The forbidden gap of Bi2Te1.584S1.416 (0.2 eV) is narrower than that of Rb3Bi2Br9 (2.62 eV). What is the forbidden gap of BiPd2? It has none, as it is a metal. BiMnO3 exhibits a forbidden gap of around 0.9 eV.